Sr3SbN is a semiconductor whose band gap is about 1.15 eV.

It takes 1.17 eV to lift an electron across the band gap of Ba0.42Sr0.58Si2.

It takes approximately 10.33 eV to lift an electron across the band gap of SrB4O7.

Sr2NiTeO6 is a wide-gap material whose band gap is around 3.71 eV.